Values from experiment

Experiment gives Be (P63/mmc, 300 K) an elastic constant C44 of 162.2 GPa.
Experiments find that WSe2 (P63/mmc, few layer, 2H, 300 K) has an elastic constant C44 of 18.6 GPa.
Experiments find that Ca2.99Mg0.01Fe1.96Al0.04Si3O12 (Ia-3d) has an elastic constant C44 of 83.8 GPa.
Experiments find that TeO2 (P43212, 303 K) has an elastic constant C44 of 26.6 GPa.